How wide is the band gap in Ba2CoWO6? It's 2.46 eV.

How wide is the band gap in Ag2BaSiS4? It's 2.2 eV.

With a band gap of around 2.46 eV, BaZnGeSe4 is a semiconductor.

E_g(BaGe2) = 1.0 eV.

What is the band gap of Ba2B5O9Cl? It is approximately 6.56 eV.

BaFe2Al9 is a metal (E_g = 0 eV).

The band gap of BaPd(SeO3)2 is 2.15 eV.

Ba2FeSbS5 exhibits a band gap of approximately 0.95 eV.

For Ba5Ta4O15, E_g = 3.9 eV.

Ba3GeO is a semiconductor whose band gap is approximately 0.58 eV.